Bandgap
- BaZr0.84Fe0.16O3: 3.0 eV
- CaFeOS: 1.43 eV
- Sr3Fe2Cl2O5: 2.2 eV
- YFe4P12: 0 eV
- triiron carbide (Fe3C): 0 eV
- iron diarsenide (FeAs2): 0.2 eV